calcium disilicide
Band gap: 0 eV

Mn₁₅Si₂₆
Band gap: 0.7 eV

BaGa₂SiS₆
Band gap: 3.75 eV

IrSiY
Band gap: 0 eV

UCu₂Si₂
Band gap: 0 eV

nickel monosilicide (NiSi)
Band gap: 0 eV